Band gap
- C₁₈H₁₄N₂O₂S₂: 2.46 eV
- ZnPS₃: 3.4 eV